CaCrO4 (I41/amd, powder, 295 K): Resistance of the cell volume of zircon-type CaCrO4 to hydrostatic pressure, as the zero-pressure bulk modulus B0 = -V dP/dV of a Birch-Murnaghan fit with B0' fixed at 4, at room temperature (the volume falls with pressure) by measurement -> value 103.7 GPa
MnS2 (Pa-3, powder, cubic pyrite to monoclinic): pyrite to monoclinic, with spin-state transition by measurement -> value 11.7 GPa
YNiO3 (P21/c, powder, distorted perovskite, monoclinic to orthorhombic): insulator-to-metal transition at room temperature, from appearance of XANES shoulder C by measurement -> value 14 GPa
AlN (P63mc): Pressure at which wurtzite AlN transforms to the rocksalt structure on compression at room temperature (wurtzite Raman bands weaken above 18 GPa and vanish near 21 GPa) by measurement -> value 20 GPa
AlHO2 (Pmn21, 295 K): Approximate pressure at which the polar P21nm structure turns into centrosymmetric Pnnm on compression (bracketed between 7.85 and 10.19 GPa) by measurement -> value 10 GPa
TiO2 (I41/amd, powder): Approximate pressure at which anatase powder transforms to the monoclinic baddeleyite structure on compression at room temperature (observed onset, not the equilibrium boundary) by measurement -> value 13 GPa
InAs (P63mc, nanostructure): Pressure at which wurtzite InAs nanowires transform to a high-pressure phase on compression (uncertainty 0.7 GPa), marked by the loss of the wurtzite Raman modes and the rise of new ones; the authors propose rock salt for the new phase but did not confirm it by diffraction by measurement -> value 11.6 GPa
ZrS2 (P-3m1): Pressure at which 1T-ZrS2 transforms irreversibly, on compression, to another semiconducting phase with a smaller band gap by measurement -> value 3 GPa
MnB2 (P6/mmm): Pressure up to which compressed MnB2 is seen to keep its AlB2-type structure (a lower bound on any structural transition, not a transition pressure) by measurement -> value 42.6 GPa
CuFeO2 (R-3m, powder, delafossite to monoclinic C2/c): delafossite to C2/c (HP1) by measurement -> value 18 GPa
AlHO2 (Pmn21, powder): Axial modulus K0 of the 4.24 A axis (b in both P21nm and standard Pmn21) in the 74% deuterated crystal, from a second-order Birch-Murnaghan fit to the cube of its length over 0 to 9.2 GPa; the linear compressibility is 1/(3 K0) by measurement -> value 117.3 GPa
AlSb (F-43m, 295 K): Hydrostatic pressure at which zincblende AlSb transforms to its high-pressure phase on compression at room temperature (uncertainty 0.2 GPa) by measurement -> value 7.9 GPa
PtSe2 (P-3m1): Approximate critical pressure at which the refined structural parameters and Raman shifts of PtSe2 change their trend on compression, tentatively assigned to a crossover from a quasi-2D layered lattice to a 3D network by measurement -> value 20 GPa
TlBiS2 (R-3m): Measured bulk modulus of rhombohedral TlBiS2, -V dP/dV: the rise in hydrostatic pressure per unit fractional decrease of volume (positive means the cell shrinks under pressure) by measurement -> value 37.65 GPa
MgTi2O5 (Cmcm): Polyhedral bulk modulus -V(dP/dV) of the Ti-rich M2 octahedron, from its shrinkage under hydrostatic pressure up to 7.51 GPa by measurement -> value 250 GPa
Mg2SiO4 (Imma): Zero-pressure isothermal bulk modulus, -V dP/dV, from a third-order Birch-Murnaghan fit (K' = 4.1) of cell volume against hydrostatic pressure up to 7.30 GPa by measurement -> value 173 GPa